Ba2ZnS3
Band gap: 3.18 eV

Ba2Cd(BO2)6
Band gap: 4.59 eV

Ba3GeTeS4
Band gap: 2.5 eV

Ba5Ta4O15
Band gap: 3.9 eV

BaFe1.79Se3
Band gap: 0.3 eV

Ag2BaSiS4
Band gap: 2.2 eV

Ba3GeO
Band gap: 0.58 eV

Li2BaSnS4
Band gap: 3.07 eV

BaMo6Se8
Band gap: 0 eV

BaIn2Se4
Band gap: 2.62 eV